Table 8. Band gap of some solids
Material	$E_g$ (eV)
CeRu3B2	0
ThNi2B2C	0
uranium tetraboride	0
ErNi2B2C	0